Table 7. Band gap of some solids
Material	E_g (eV)
Cu2ZnSn0.5Si0.5S4	1.7
LaNi3Cu2	0
KThCuS3	2.95
YCu2	0
CuTe2Br	1.2
CuWO4	2.3